For zinc orthogermanate (Zn₂GeO₄), $E_g$ = 4.68 eV.

The accepted value for the band gap of Cd₂BiVO₆ is around 2.78 eV.